Table 9. Bandgap of some solids
Material	Eg (eV)
Sr₂Sb₂S₃O₂	2.44
Ba₂GdSbO₆	4.46
antimony(III) sulfide	1.7
Sb₂Zr₃	0
Pb₁₀Ag₃Sb₁₁S₂₈	1.39
OsSbS	1.2
ScPdSb	0.23
cobalt sulfoantimonide (CoSbS)	0.69
ruthenium diantimonide	0.3
Al0.4Ga0.6Sb	1.16